NdMo₆S₈ is a metallic conductor, and has no band gap. For neodymium indium oxide (NdInO₃), the band gap is 4.13 eV. Neodymium (Nd) is a metal, with no band gap. Dineodymium triselenide is known to have a band gap of around 1.6 eV. Eg(Nd₂SO₂) = 4.28 eV. For NdNiO₃, Eg = 0.2 eV.